As measured, Ti0.87Hf0.13NiSn (F-43m) is found to have a unit cell of a = 5.96 Å. H6C5N4O (P21/c, 100 K) was studied experimentally, and its unit cell equals 9.3 Å³ per atom. As measured, C13H12Cl2HgN2O (C2/c, 293 K) is found to have a unit cell of a = 20.37 Å, b = 8.32 Å, c = 17.23 Å. As measured, NiO (Fm-3m) is found to have a unit cell of a = 4.18 Å, 9.1 Å³ per atom. As measured, Na2SO4 (Cmcm) is found to have a unit cell of a = 5.63 Å, b = 8.97 Å, c = 6.97 Å, 12.6 Å³ per atom. As measured, SnS (Pnma, film) is found to have a unit cell of c = 4.33 Å. As measured, Mg2C3 (Pnnm, powder) is found to have a unit cell of b = 6.41 Å. As measured, EuFWO4 (P-1) is found to have a unit cell of a = 4.68 Å, b = 6.14 Å, c = 6.92 Å. As measured, HoVO4 (I41/amd, powder, zircon) is found to have a unit cell of a = 7.12 Å, c = 6.29 Å. FeAs2 (Pnnm, powder) was studied experimentally, and its unit cell equals a = 5.29 Å, b = 5.99 Å, c = 2.88 Å. LaBiPt (F-43m) was studied experimentally, and its unit cell equals a = 6.87 Å. Mg0.962Al0.098Si0.94O2.989 (Pnma, doped, orthorhombic distorted perovskite, 300 K) was studied experimentally, and its unit cell equals a = 4.93 Å, b = 6.91 Å, c = 4.78 Å. As measured, Ba6.2Sr3.8Bi4N2O (I4/mmm) is found to have a unit cell of a = 5.31 Å, c = 39.83 Å. As measured, Ba2CdReO6 (Fm-3m, powder, 300 K) is found to have a unit cell of a = 8.33 Å. As measured, SnPd3 (Pm-3m) is found to have a unit cell of a = 3.98 Å, 15.7 Å³ per atom. VC0.55N0.45 (Fm-3m) was studied experimentally, and its unit cell equals a = 4.14 Å. As measured, Mo0.829W0.171Te2 (Pmn21, 300 K) is found to have a unit cell of c = 13.84 Å. Sm2Co7B3 (P6/mmm) was studied experimentally, and its unit cell equals a = 5.11 Å, c = 12.77 Å, 12.0 Å³ per atom. As measured, NiRh2Se4 (C2/m) is found to have a unit cell of 17.7 Å³ per atom. As measured, Rb2Ti2O5 (C2/m, monoclinic layered K2Ti2O5-type, 300 K) is found to have a unit cell of a = 11.34 Å, b = 3.82 Å, c = 6.99 Å. RbMnFe(CN)6 (I-4m2, low-temperature tetragonal Mn(III)Fe(II) phase, F-42m setting, 100 K) was studied experimentally, and its unit cell equals c = 10.5 Å. Dy6FeTe2 (P-62m) was studied experimentally, and its unit cell equals a = 8.24 Å, c = 4.01 Å, 26.2 Å³ per atom. As measured, LaPd2P2 (I4/mmm) is found to have a unit cell of a = 4.19 Å, c = 9.86 Å. C7H4Ag2O6S (P-1, 295 K) was studied experimentally, and its unit cell equals 11.4 Å³ per atom. As measured, TiMnO3 (R-3) is found to have a unit cell of a = 5.14 Å, c = 14.29 Å, 10.9 Å³ per atom. C4H8O5N2 (Pnma, 218 K) was studied experimentally, and its unit cell equals a = 12.76 Å, b = 6.16 Å, c = 8.88 Å, 9.2 Å³ per atom. K2Ge2Se5 (P21/c, 100 K) was studied experimentally, and its unit cell equals a = 9.98 Å, b = 9.7 Å, c = 23.18 Å. HC3ClO (P21/c, 90 K) was studied experimentally, and its unit cell equals 13.3 Å³ per atom. As measured, Cu2HgI4 (I-42m, powder) is found to have a unit cell of a = 6.07 Å, c = 12.15 Å. K2ReH9 (P-62m) was studied experimentally, and its unit cell equals a = 9.61 Å, c = 5.51 Å, 12.2 Å³ per atom. SrLiB9O15 (R3c) was studied experimentally, and its unit cell equals a = 10.61 Å, c = 17.55 Å, 11.0 Å³ per atom. As measured, ZnCu (Pm-3m) is found to have a unit cell of a = 2.94 Å, 12.8 Å³ per atom.